The conduction band of GaV4Se8 lies 0.17 eV above its valence band.

With a forbidden gap of about 4.4 eV, SrGa2S4 is a wide-gap material.

The accepted value for the forbidden gap of CuGa3Se5 is 1.82 eV.

AgGaO2 (β) is a semiconductor. Its forbidden gap is 2.18 eV.

Take the forbidden gap of Cs2Ga2S5 to be around 2.91 eV.

The conduction band of CoGa2O4 lies approximately 3.55 eV above its valence band.